compound, source, value [× 10⁻⁵]
"MgO (Fm-3m): change of the refractive index at 587.6 nm when hydrostatic pressure is raised from 1 bar to 961 bar (negative: the index falls), at 298 K, reproducible to 2e-5", lab-measured, -17